Band gap
- Gd4O4Se3: 1.46 eV
- GdPdBi: 0.08 eV
- Rb2Gd4Cu4S9: 1.94 eV
- CsCdGdSe3: 2.6 eV